The bandgap of K2Mg0.5Zn2.5Se4 is approximately 3.06 eV.

Take the bandgap of Sr2MgSi2O7 to be 7.0 eV.

MgZn2 is a metal ($E_g$ = 0 eV).

MgSnN2 is a semiconductor with a bandgap of around 2.3 eV.